Table 5. Band gap of some solids
Material	E_g (eV)
Ba2As1.25Bi0.75Se5	1.37
HfS1.6Se0.4	1.73
BaZnGeSe₄	2.46
HfS1.36Se0.64	1.66